Vanadium trialuminide is a metal, with no gap. Cuprous aluminum tetrabromide is a wide-gap material whose gap is 4.39 eV.